Table 1. Forbidden gap of some solids
Material	Eg (eV)
Ti3Bi	0
Bi6Fe2Ti3O18	2.5
barium bismuth niobate (BaBi2Nb2O9)	3.3
Bi0.5Y0.5VO4	2.7
BaBiSe3	0.9
KBiFe2O5	1.6
bismuth telluroiodide (BiTeI)	0.38
Ag2BiO3	1.25
Bi3Fe	0
Ag0.65Bi0.45I2	1.5